| Compound | Band-gap energy (eV) |
|---|---|
| V2PO5 | 0.48 |
| Sr2Mg(BO3)2 | 7.21 |
| Eu2O3 | 4.3 |
| AgGaO2 (β) | 2.18 |
| ZnTiO3 | 3.1 |
| NaAu(IO3)4 | 2.6 |